The accepted value for the gap of EuC4O4 is 2.64 eV. The valence and conduction bands of PbBi2O6 are separated by 1.92 eV.